| Material | E_g (eV) |
|---|---|
| Sr₂CrNbO₆ | 2.36 |
| zirconium vanadate (ZrV₂O₇) | 2.05 |
| NaCu₂O₂ | 2.25 |
| sodium metaantimonate | 3.6 |